Reported measurements

By experiment, one obtains for KCl (Fm-3m, from compiled spectroscopic data) a Eu2+ Stokes shift of 0.17 eV.
Measurements on CaMg(SiO3)2 (C2/c) yield a Eu2+ Stokes shift of 0.2 eV.